PdS2 exhibits a band gap of approximately 0.7 eV. What is the band gap of PdH? It has none, as it is a metal.